Some typical values of the band gap are 0 eV for manganese diboride (MnB2), 5.3 eV for indium orthoborate (InBO3), 1.96 eV for BaGdCuSe3 and 1.7 eV for barium orthoplumbate (Ba2PbO4).